Ga0.8In1.2Se3 exhibits a forbidden gap of 2.19 eV.

How wide is the forbidden gap in Cs2HgSn3Se8? It's about 1.96 eV.

The forbidden gap in K3AgSn3Se8 amounts to 1.8 eV.

How wide is the forbidden gap in CuSe3Br? It's about 2.0 eV.

The forbidden gap in EuCdGeSe4 amounts to around 2.25 eV.

For Re6Se8Cl2, the forbidden gap is approximately 1.58 eV.

It takes approximately 1.68 eV to lift an electron across the forbidden gap of Ag2In2SiSe6.

Ag2SeO3 has a forbidden gap of about 3.72 eV.

The conduction band of Rb4GeP4Se12 lies approximately 2.0 eV above its valence band.

The forbidden gap of LaS0.254Se0.746F is 2.28 eV.